Some typical values of the bandgap are 2.84 eV for CuAl0.5Ga0.5O2, 6.2 eV for Al23O27N5, 2.95 eV for Al2CdSe4, 6.2 eV for AlN, 1.6 eV for AlSb and 0 eV for Zr4Al3.